Table 6. Band gap of some solids
Material	$E_g$ (eV)
tetraindium tritelluride (In4Te3)	0.48
CsInSnS4	2.92
Ga0.2In0.8P	1.54
Ga0.2In1.8Se3	1.98
CuInS1.2Se0.8	1.16
AgInGeSe4	1.58